The band gap is 3.7 eV for Pr2TeO6, 3.27 eV for Sr0.95Ti0.95Cu0.05O3, 3.3 eV for CdLa2O2Se2 and 4.9 eV for Yb2O3.